It takes around 1.11 eV to lift an electron across the bandgap of Rb2Au2I6. Rb2SnBr5.5I0.5 is characterized by a bandgap of around 2.29 eV.